SmCo9Si4 (I4/mcm, polycrystal, 295 K) by measurement -> unit cell a = 7.777 Å, c = 11.503 Å
MgZn2O3 (P63mc) by measurement -> unit cell a = 3.265 Å
FeCu2SnS4 (P-42m) by measurement -> unit cell a = 5.414 Å, c = 5.414 Å, 19.84 Å³ per atom
MnHg(SeCN)4 (I-4) by measurement -> unit cell c = 4.58 Å
SmS (Fm-3m, rock salt (NaCl type), black phase, 300 K) by measurement -> unit cell a = 5.967 Å
Fe2C9O12 (Pm-3, 298 K) by measurement -> unit cell a = 10.546 Å, 12.75 Å³ per atom
NdLaI4 (C2/c) by measurement -> unit cell b = 14.804 Å
Er5Rh2In4 (Pbam, powder, 295 K) by measurement -> unit cell a = 17.978 Å, b = 7.926 Å, c = 3.565 Å
Li2CdPb (Fm-3m) by measurement -> unit cell a = 6.69 Å, 18.71 Å³ per atom
K2H3CO4F (P21/m, 173 K) by measurement -> unit cell 12.69 Å³ per atom
C10H8N3O6V (C2, 293 K) by measurement -> unit cell a = 9.349 Å, b = 12.426 Å, c = 6.436 Å
CdC6O4N8H6 (C2/c, 296 K) by measurement -> unit cell 10.92 Å³ per atom